CuBS₂
Energy gap: 3.61 eV

CuCr₂S₄
Energy gap: 0 eV

HfS1.6Se0.4
Energy gap: 1.73 eV

Ir₆In₃₂S₂₁
Energy gap: 1.48 eV

AsI₃(S₈)₃
Energy gap: 2.31 eV

Tl₃VS₄
Energy gap: 1.8 eV